Reported measurements

[lab-measured] Co (P63/mmc, film, 2 nm): Saturation magnetisation of a 2 nm Co film with 5% Au, down from 1690 kA/m for the same film without Au: value = 1395 kA/m